The conduction band of BiOIO3 lies 3.2 eV above its valence band.

The conduction band of SnSe0.67S0.3I0.03 lies around 0.97 eV above its valence band.